Take the band gap of Ge0.8Si0.2 to be approximately 0.86 eV. SrGe3 is a metal, with no band gap.